The band gap is 0 eV for Hg₂Mg, 0.14 eV for KHgAs, 3.5 eV for Hg₂Cl₂, 4.4 eV for Hg(CNO)₂, 4.4 eV for HgCl₂ and 1.6 eV for Cu₂HgGeS₄.